SrZn2P2 has a 1.7 eV band gap. Consider MnP4 (C2/c), which has a band gap of around 0.28 eV. For Rh2P, the band gap is zero. For Na0.3K0.7Ag2PS4, E_g = 2.89 eV. Ca2P2O7's band gap is 8.3 eV. Another example is In3As1.989P1.011, with a band gap of 0.7 eV. GaP (E_g = 2.26 eV) is a semiconductor. CrPS4 (C2) is characterized by a band gap of about 2.0 eV. B6P possesses a band gap of 3.3 eV. How wide is the band gap in Li3AlP2? It's around 2.75 eV.